SnS1.6Se0.4
Band gap: 1.9 eV

SnTe(PbSe)₄
Band gap: 0.14 eV

Tl₄Sn₅S₁₂
Band gap: 1.51 eV

BaSnS₂
Band gap: 2.4 eV

Ba3Sn0.87Bi2.13Se8
Band gap: 0.79 eV

CdSnAs₂
Band gap: 0.26 eV

CdSnO₃
Band gap: 3.0 eV

NaSn₂As₂
Band gap: 0 eV

Li₂BaSnS₄
Band gap: 3.07 eV

K₃Rb₃Zn₄Sn₃Se₁₃
Band gap: 2.6 eV